| Compound | Gap (eV) |
|---|---|
| SrP₂ | 1.3 |
| SrSn(PO₄)₂ | 3.76 |